compound	unit cell (measured)
SmRu4P12 (Im-3)	a = 8.04 Å
SnI4 (Pa-3)	a = 12.23 Å, 45.73 Å³ per atom
MnPS3 (C2/m)	a = 6.08 Å
Mo0.92Co0.08 (Im-3m)	a = 3.136 Å